The conduction band of Li0.6Ag0.4GaS2 lies 3.4 eV above its valence band. With a forbidden gap of about 2.08 eV, Ag2SrSiS4 is a semiconductor.